NaCu2O2
Band gap: 2.25 eV

BaLa4Ti4O15
Band gap: 3.85 eV

SmOCl
Band gap: 4.74 eV

HgO
Band gap: 2.2 eV

CdFe2O4
Band gap: 2.3 eV

CuScO2
Band gap: 3.5 eV